The conduction band of Ag0.65Bi0.45I2 lies approximately 1.5 eV above its valence band.

For silver(I) iodate, the gap is around 3.4 eV.

For AsI3(S8)3, the gap is around 2.31 eV.

How wide is the gap in arsenic(III) iodide? It's approximately 2.08 eV.

Niobium pentaiodide (NbI5) is known to have a gap of around 1.0 eV.

The accepted value for the gap of thallous iodide is 2.8 eV.

Ba1.764H2.529I is a wide-gap material with a gap of about 3.1 eV.

Take the gap of lithium iodide (LiI) to be about 6.1 eV.

Thallium lead triiodide possesses a gap of 2.3 eV.

Rhodium triiodide (RhI3) is characterized by a gap of around 1.2 eV.